Sr2SnO4
Band gap: 4.6 eV

SrCrO4
Band gap: 2.44 eV

SrSn0.8Al0.2O3
Band gap: 4.0 eV

SrIn2O4
Band gap: 3.6 eV

Sr(SbO3)2
Band gap: 5.0 eV

SrSiN2
Band gap: 4.2 eV

Sr2FeNbO6
Band gap: 2.06 eV

SrLaCuS3
Band gap: 1.86 eV

SrPd3O4
Band gap: 0.22 eV

SrFe2P2
Band gap: 0 eV